LaAl₃Au
Band gap: 0 eV

CuAuSe₄
Band gap: 0.52 eV

Cs₃AuP₂Se₈
Band gap: 2.24 eV

ScAu
Band gap: 0 eV